Bandgap
- YbNi2Ge2: 0 eV
- UCoGe: 0 eV
- Cu7GeSe5I: 1.37 eV
- indium germanate (In2Ge2O7): 4.43 eV